Pb₄SeBr₆
Gap: 1.6 eV

Zn0.33Cd0.67Se
Gap: 1.99 eV